Table 9. Forbidden gap of some solids
Material	Eg (eV)
TiS3	1.07
CdTiO3	2.8
Ti3Se4	0
Ti2S	0
Ti0.25Zr0.75	0
Ti75Nb25	0
K2Ti6O13	3.5
Ti3N4	0.93
Re24Ti5	0
CeTiGe	0